Zirconium dodecaboride is a metal, with no forbidden gap.

Ge2Zr is metallic, so its forbidden gap is 0 eV.

RbCuZrSe3 ($E_g$ = 0.95 eV) is a semiconductor.

What is the forbidden gap of OsZr? It has none, as it is a metal.